The bandgap in MgF2 amounts to about 12.2 eV. MgGa2Se4 (I-4) has a bandgap of approximately 2.96 eV.